Values from experiment

## MnGaCo2 (Fm-3m, film, 80 nm, 300 K): Strain-induced uniaxial magnetic anisotropy constant along the film normal [001] under biaxial (not uniaxial) tensile strain in the (001) plane, with a = 5.781 A and c = 5.751 A (unstrained 5.77 A), shape anisotropy excluded; negative favours in-plane magnetisation. 80 nm film at 300 K
Experimental results
value: -59 kJ/m3